URh2Ge2 is a metal, with no band gap.

For LaRh2, the band gap is zero.

The band gap of Pb2Rh is 0 eV, as it is metallic.

Ce2Ge5Rh3 is a metal, with no band gap.

CuRh2Se4 is a metal (Eg = 0 eV).

RhP is a metal, with no band gap.